FeAsSe exhibits a gap of approximately 0.6 eV.

Consider Li0.2Na0.8AsSe2, which has a gap of around 1.57 eV.

Ga0.832In0.168As0.134Sb0.866 is a semiconductor. Its gap is 0.56 eV.

The accepted value for the gap of Na0.35K0.65AsSe2 is 2.01 eV.

Consider As0.7P0.3, which has a gap of around 0.28 eV.

RbFe₂As₂ is a metallic conductor, and has no gap.

What is the gap of germanium diarsenide (GeAs₂)? It is about 1.06 eV.

AsOsZr has no gap: it is a metal.

In0.99Ga0.01As exhibits a gap of 0.41 eV.

With a gap of 0.17 eV, As0.72P0.28 is a narrow-gap material.